Another example is BeAl2O4, with a band gap of approximately 9.0 eV. PbSbO2I exhibits a band gap of approximately 2.48 eV.